Cs2Sn0.5Ti0.5Br6
Band gap: 1.82 eV

CsPbBr2.1Cl0.9
Band gap: 2.47 eV

CsZnAgS2
Band gap: 2.12 eV

Cs2MgSn3Se8
Band gap: 1.92 eV